KTiAsO₅ possesses a gap of about 3.29 eV.

The gap in Li₂Nd₂Ti₃O₁₀ amounts to about 3.65 eV.

Eg(Cu₃TiO₄) = 2.15 eV.

The gap of Cs₂TiI₆ is approximately 1.02 eV.